Pd₃Sn₂ has a bandgap of 0 eV. It is a metal.

SrSn₄ has no bandgap: it is a metal.

What is the bandgap of CsSn₂Br₅? It is approximately 3.3 eV.

The bandgap of SrSnP is 0 eV, as it is metallic.

With a bandgap of 0.91 eV, SnS0.3Se0.7 is a semiconductor.

Sn2SbS1.8Se0.2I3 exhibits a bandgap of 1.6 eV.

HfNi₂Sn is a metal, with no bandgap.

What is the bandgap of Ce₂Sn₅? It has none, as it is a metal.

The valence and conduction bands of SnBr₂ are separated by 3.4 eV.

With a bandgap of about 5.1 eV, SnB₂O₃F₂ is an insulator.